Experimental results

TbScGe (I4/mmm, by magnetisation and specific heat, on a polycrystal) by measurement -> magnetic order ferromagnetic
HoS (Fm-3m) by measurement -> magnetic order antiferromagnetic
Nd3BWO9 (P63, hexagonal breathing-kagome) by measurement -> magnetic order antiferromagnetic
CdCr2Se4 (Fd-3m, cubic spinel) by measurement -> magnetic order ferromagnetic
PrRh3C (Pm-3m, at 2 K, from magnetic susceptibility and magnetisation, on a polycrystal) by measurement -> magnetic order none
TlNiO3 (P21/c, at 5 K, by NMR and muon-spin rotation, on a powder) by measurement -> magnetic order antiferromagnetic
SrCoO2.5 (Ima2, in a G-type pattern, at 10 K, by neutron diffraction, on a powder) by measurement -> magnetic order antiferromagnetic
FeI2 (P-3m1, trigonal layered CdI2-type) by measurement -> magnetic order antiferromagnetic
La0.67Ca0.33MnO3 (Pnma, orthorhombic distorted perovskite) by measurement -> magnetic order ferromagnetic
Mn5Si3 (Cmcm, orthorhombic AF2 phase) by measurement -> magnetic order antiferromagnetic
CrB2 (P6/mmm, in a cycloidal pattern, by neutron scattering, at low temperature) by measurement -> magnetic order antiferromagnetic
KCuO2 (Cmcm, diamagnetic) by measurement -> magnetic order none